Forbidden gap
- BiBr: 0.22 eV
- C16H22Br6F2N2Sn: 2.58 eV
- KZn2BO3Br2: 5.93 eV
- SbSeBr: 1.84 eV